[lab-measured] P2PdC36Cl2F30 (P-1, 293 K): unit cell = 14.10 Å³ per atom
[lab-measured] CsLuS2 (R-3m): unit cell = a = 3.98 Å, c = 23.91 Å
[lab-measured] CdH6C5N2O5 (Pnma, 293 K): unit cell = a = 7.668 Å, b = 7.668 Å, c = 13.882 Å, 10.74 Å³ per atom
[lab-measured] Cs2TeH6SO10 (R3): unit cell = a = 7.479 Å, c = 16.637 Å, 13.43 Å³ per atom
[lab-measured] C5H3O2 (Fdd2, 293 K): unit cell = a = 14.903 Å, b = 30.511 Å, c = 3.777 Å, 10.73 Å³ per atom
[lab-measured] Mg0.662Fe0.338Si0.662Al0.338O3 (Pnma, orthorhombic perovskite, Pbnm setting, 296 K): unit cell = a = 4.807 Å, b = 4.999 Å, c = 7.023 Å
[lab-measured] BaP4Au2 (Fddd, 293 K): unit cell = a = 6.517 Å, b = 8.867 Å, c = 21.844 Å, 22.54 Å³ per atom
[lab-measured] SmBRh3 (Pm-3m): unit cell = a = 4.195 Å, 14.76 Å³ per atom
[lab-measured] Ba5TaNb3O15 (P-3m1): unit cell = a = 5.78 Å, c = 11.77 Å
[lab-measured] AgPO3 (P21/c, 293 K): unit cell = 13.24 Å³ per atom
[lab-measured] Mg1.28Ni0.72SiO4 (Pnma, 295 K): unit cell = a = 10.195 Å
[lab-measured] BaCu2Si2O7 (Pnma): unit cell = a = 6.863 Å, b = 13.177 Å, c = 6.863 Å, 12.93 Å³ per atom
[lab-measured] SrSnB2O6 (R-3): unit cell = a = 4.941 Å, c = 16.768 Å, 11.82 Å³ per atom
[lab-measured] NaWO3 (Pm-3m): unit cell = a = 3.86 Å, 11.50 Å³ per atom
[lab-measured] NaO3 (Imm2): unit cell = a = 3.507 Å, b = 5.27 Å, c = 5.77 Å, 13.33 Å³ per atom
[lab-measured] Li2AlB5H38N6 (P-3c1, 298 K): unit cell = a = 7.798 Å, c = 15.969 Å, 8.09 Å³ per atom